NaLiZnS2 is known to have a bandgap of 3.41 eV.

HfS1.6Se0.4 exhibits a bandgap of approximately 1.73 eV.

BaScCuS3 exhibits a bandgap of 2.06 eV.

Sr18Ge9O5S31 has a bandgap of around 3.61 eV.